compound, source, linear thermal expansion coefficient [10⁻⁶/K]
"Mg2TiO4 (Fd-3m, 298 to 473 K)", measured, 8.1
"C24H12 (P21/c, 298 K)", measured, 63.3
"Ga2O3 (C2/m, powder, along c, 295 K)", measured, 4.24
"Mg2PO4OH (Pnma, powder, epsilon polymorph, orthorhombic, 293 K)", measured, 7.3
"B (R-3m, powder, along c, 298 to 1280 K)", measured, 5.4
"Fe (Im-3m, 295 K)", measured, 11.6
"HgI (I4/mmm, in the basal plane, 300 to 450 K)", measured, 60.8
"BaY2O4 (Pnma, polycrystal, 88% dense, 300 to 1000 K)", measured, 10.8
"InN (P63mc, along c, 295 K)", measured, 2.9
"Al1.002Fe0.003HO2 (Pnma, along a, 298 to 713 K)", measured, 7.7
"Zn3V2O8 (Cmce, along b, 299 to 873 K)", measured, 13.4
"NaIO4 (I41/a, powder, along c, 273 K)", measured, 49.43